LuPd2Si2 is metallic, so its band gap is 0 eV. For Lu3NbO7, the band gap is approximately 3.8 eV. LuOs3B2 is a metal, with no band gap. The band gap of LuRh2 is 0 eV, as it is metallic.